URhGa is a metal, with no band gap.

What is the band gap of Ga2S3? It is 2.84 eV.

GaSe0.7Te0.3 is a semiconductor with a band gap of 1.79 eV.

Take the band gap of BaGa2SiS6 to be 3.75 eV.

Ga0.999Eu0.001N has a 3.39 eV band gap.

What is the band gap of GaPt? It has none, as it is a metal.